BiRhO3 ($E_g$ = 1.3 eV) is a semiconductor.

Ba3Sn0.87Bi2.13Se8 has a band gap of 0.79 eV.